| Material | E_g (eV) |
|---|---|
| SnWO₄ (α) | 1.7 |
| ReO₃ | 0 |
| Y₂O₂S | 4.7 |
| CsNdNb₂O₇ | 3.64 |